Consider Ca₂SnO₄, which has a band gap of approximately 5.05 eV. The band gap of CaV₂O₄ is about 0.07 eV. Another example is CaCl₂, with a band gap of about 10.5 eV. What is the band gap of CaHg₃? It has none, as it is a metal. The band gap of CaS is 4.4 eV. Ca₃B₆Rh₈ is a metal (Eg = 0 eV).